| Material | $E_g$ (eV) |
|---|---|
| CuAl0.75Ga0.25O2 | 3.17 |
| Ga1.2In0.8O3 | 3.82 |
| Sr2CdGe2OS6 | 3.13 |
| BiO2 | 2.0 |
| YTaN2O | 2.1 |
| Cu3TiO4 | 2.15 |
| LaCoAsO | 0 |
| K2SrTa2O7 | 3.8 |
| HoFeO3 | 2.07 |
| Cu(OH)Cl | 2.4 |